Table 5. Band gap of some solids
Material	Eg (eV)
Li2Ga2GeS6	3.51
RhAsS	1.2
silver aluminium sulfide (AgAlS2)	3.13
Nb2PdS5	0
BaPrCuS3	2.1
Ba2FeSbS5	0.95